Zr4Rh2O is a metallic conductor, and has no band gap.

LiTa3(Bi2O7)2 is a wide-gap material. Its band gap is about 3.5 eV.

With a band gap of around 1.83 eV, CaFeSeO (Pnma) is a semiconductor.

YNbO4 possesses a band gap of 4.4 eV.

PrVO4 possesses a band gap of about 3.06 eV.

CsTe2O6 is known to have a band gap of around 1.36 eV.

Ti0.99Sn0.01O2 exhibits a band gap of 3.32 eV.

For CuFeO2, the band gap is about 1.5 eV.

Take the band gap of HoNbO4 to be 4.93 eV.

Another example is CuBi(WO4)2, with a band gap of 1.8 eV.